Values from experiment

Experiments find that ZrO2 (P21/c) has a unit cell of 11.70 Å³ per atom.
Experiment gives Al3Sc0.52Zr0.48 (Pm-3m) a unit cell of a = 4.092 Å.
Experiment gives ZrHg3 (Pm-3m, powder) a unit cell of a = 4.365 Å.
Experiment gives Ba2MgP2O8 (P21/c, 293 K) a unit cell of 14.52 Å³ per atom.
Experiments find that C5H4O2N4 (P-1, 295 K) has a unit cell of 11.40 Å³ per atom.
Experiments find that MnCo2O4 (Fd-3m) has a unit cell of a = 8.307 Å.
Experiments find that K2U2WO10 (P21/c) has a unit cell of 17.05 Å³ per atom.
Experiment gives PbTe (Fm-3m, powder, rocksalt, 300 K) a unit cell of a = 6.46 Å.
Experiments find that Cu3SbS4 (I-42m, polycrystal) has a unit cell of a = 5.394 Å, c = 10.724 Å.
Experiment gives C7H7NO3S (P-1, 120 K) a unit cell of a = 6.152 Å, b = 7.855 Å, c = 7.994 Å.
Experiment gives CuO (C2/c, monoclinic tenorite, 300 K) a unit cell of a = 4.684 Å, b = 3.423 Å, c = 5.129 Å.
Experiments find that Ti3Al0.333Si0.667C2 (P63/mmc, 312 MAX phase, hexagonal, 300 K) has a unit cell of a = 3.071 Å, c = 17.859 Å.